Reported measurements

[experimental] CaF2 (Fm-3m): Mn-F bond length of an isolated, eightfold-coordinated Mn2+ ion on a Ca site in CaF2 (dilute doping), derived from the measured isotropic superhyperfine constant; the fluorine neighbours relax inward: value = 226 pm
[experimental] Ba3LiN (P63/mmc, powder): Shorter of the two Bi-Ba neighbour distances in hexagonal Ba3BiN, the end member with all Li of LiBa3N replaced by Bi (x = 1): value = 380.7 pm